Hg3AsS4Cl has a band gap of approximately 2.41 eV. The band gap of bismuth(III) oxychloride (BiOCl) is 3.22 eV. Consider stannous chloride (SnCl2), which has a band gap of around 3.9 eV. $E_g$(Bi4Cl3IO4) = 2.24 eV.